Ca(HO)2 (P-3m1) | measured | elastic constant C12 32.1 GPa
CsCaF3 (Pm-3m) | measured | elastic constant C12 25.3 GPa